The band-gap energy is 3.39 eV for Ga0.999Eu0.001N and 3.55 eV for CoGa2O4.